Band gap
- SrEr2S4: 3.54 eV
- ErV2BiO8: 2.63 eV
- Lu0.5Er0.5VO4: 3.68 eV
- LaErS3: 1.6 eV
- Er: 0 eV
- TlErP2Se6: 2.13 eV